Table 3. Bandgap of some solids
Material	E_g (eV)
Ga₂S₃	2.84
Ga1.4In0.6O3	3.98
Ga2.5As1.5Se1.5	1.6
GaTe	1.66